Going from SmFeO3 to Fe2TiO5, the band gap rises from 2.06 eV to 2.2 eV.

The band gap of Sr2CeIrO6 (0.3 eV) is narrower than that of Zn2Te3O8 (3.75 eV).

La5Cu6.33O4S7 has a 2.0 eV band gap.

E_g(Na2W4O13) = 3.1 eV.

The accepted value for the band gap of LiNb0.11Ta0.89O3 is around 4.01 eV.

Co(IO3)2 has a band gap of approximately 3.7 eV.

NaAu(IO3)4 is a semiconductor with a band gap of approximately 2.6 eV.

The valence and conduction bands of Ca5(PO4)2(SiO4) are separated by about 5.16 eV.